formula & method & bulk modulus [GPa] \\
\hline
HgS (P3221, powder) & experiment & 19.4 \\
MnCO3 (R-3c, powder, calcite structure, 300 K) & experiment & 107 \\